| composition | unit cell, measured |
|---|---|
| Cr3B4 (Immm, powder) | a = 2.95 Å, b = 2.99 Å |